Some typical values of the gap are 0 eV for USb, 1.15 eV for Sr3.00N0.92O0.060Sb1.00, 1.0 eV for Rb₃Sb, 1.9 eV for ZrIrSb, 0 eV for PbSb and 0.95 eV for Cu₃SbSe₃.